Another example is Li2SrGeS4, with a bandgap of 3.75 eV. Consider SrTiN2, which has a bandgap of 1.63 eV.